EuCdGeS4 has a 2.5 eV band gap. Cd0.9766Zn0.0234Te is known to have a band gap of approximately 1.51 eV. For Cu2CdGeS4, the band gap is 2.05 eV. Ba2CdTeO6 is known to have a band gap of around 3.3 eV. What is the band gap of CdSnSCl2? It is 2.87 eV. CdTm2S4 is characterized by a band gap of 2.4 eV. It takes approximately 2.72 eV to lift an electron across the band gap of CdSnSBr2. The band gap in Mn0.5Cd0.5S amounts to approximately 2.24 eV. KAgCdS2 (Eg = 1.92 eV) is a semiconductor. Another example is Cu2CdGeSe4, with a band gap of 1.2 eV.